Zn0.83Cd0.17Se
Band-gap energy: 2.49 eV

CdCr2S4
Band-gap energy: 1.6 eV

CdF2
Band-gap energy: 8.0 eV

SrCd2P2
Band-gap energy: 1.29 eV

Ca2CdP2
Band-gap energy: 1.98 eV

CdCl2
Band-gap energy: 6.4 eV

CdGa2S4
Band-gap energy: 3.44 eV

Cd0.245Hg0.755Te
Band-gap energy: 0.14 eV

CeCuAl3
Band-gap energy: 0 eV

KCeSe4
Band-gap energy: 1.59 eV